Band gap
- Au0.5Pt0.5: 0 eV
- platinum monosulfide (PtS): 0.64 eV
- NdPt3Si: 0 eV
- PtGa2: 0 eV